Table 7. Band gap of some solids
Material	$E_g$ (eV)
LaPt2	0
La2O2SO4	5.3
La4Se3O4	1.89
LaCuSb2	0
LaNi	0
LaOI	4.82